Experimental results

formula	value (measured) [eV]
Cu3N (Pm-3m, film): Arrhenius activation energy of the Hall hole density (holes freeze out on cooling) in p-type Cu3N with about 6e16 holes/cm3 at room temperature, whose acceptors are attributed to Cu vacancies. It is an apparent value for a compensated film, not the acceptor level itself, which the authors' modelling of the same data puts 0.15 to 0.20 eV above the valence band maximum	0.188
SiO2 (P42/mnm): Energy of the first intrinsic absorption band (a band maximum, not the edge) of rutile-type SiO2 (stishovite), seen as the first minimum of the luminescence excitation spectrum. It rises to 10.5 eV in alpha-quartz	9.8
CdSe (P63mc, film): Fundamental band gap, extrapolated to 0 K, of CdSe in the zinc-blende phase instead of wurtzite (absolute value: measured exciton energy of 1.742 eV plus a 13 meV binding energy)	1.755
GaSb (F-43m, (110) face): Surface-state gap on the clean cleaved (110) face of a bulk GaSb crystal, at the X point of the surface Brillouin zone: empty Ga dangling-bond state minus filled Sb dangling-bond state, +/-0.05 eV. It is not the fundamental gap (0.72 eV in the bulk) and not a thin-film value	2.3